Energy gap
- Ti3SiC2: 0 eV
- OsSi: 0.34 eV
- Ca6SiGeO2: 0.84 eV
- Ag8SiSe6: 0.97 eV
- HfSi2: 0 eV
- ScSi: 0 eV